Experimental results

According to lab measurements, ErAgGe (P-62m) has a unit cell of a = 7.065 Å, c = 4.167 Å, 20.01 Å³ per atom.

In the laboratory, Cu2P3H12C4N2O8F5 (P1, 100 K) shows a unit cell of 9.54 Å³ per atom.

In the laboratory, YTaO4 (P2/c, powder) shows a unit cell of a = 5.108 Å.

In the laboratory, Yb3SnO (Pm-3m) shows a unit cell of a = 4.837 Å, 22.63 Å³ per atom.